composition & method & value [ppm] \\
\hline
Fe (Im-3m): Tetragonal magnetostriction constant lambda100 of bcc Fe with 6.1 at.% Be in a field of 15 kOe, substantially above that of pure Fe (positive: elongation along the magnetization) & experiment & 81 \\